PbBiO2Cl has a 2.55 eV bandgap.

The bandgap in Ti(SnO2)2 amounts to 1.5 eV.

It takes about 7.4 eV to lift an electron across the bandgap of H2O.

Another example is CeTi2O6, with a bandgap of 2.7 eV.

Yb2O3 exhibits a bandgap of about 4.9 eV.

Ti0.995Cu0.005O2 ($E_g$ = 3.17 eV) is a wide-gap material.

LuFe2O4 is known to have a bandgap of 0.5 eV.

Ca2Sb2O7 is a wide-gap material with a bandgap of 4.02 eV.

BaIrO3 possesses a bandgap of 0.15 eV.

Sr2ZnGe2O7 is a wide-gap material with a bandgap of around 4.31 eV.